| Compound | Bandgap (eV) |
|---|---|
| beryllium monoxide | 10.6 |
| quicklime (CaO) | 7.0 |
| silver(I) chromate (Ag2CrO4) | 1.8 |
| Ta0.5Hf0.5N0.5O1.5 | 2.27 |
| indium germanate (In2Ge2O7) | 4.43 |
| nickel orthovanadate | 2.29 |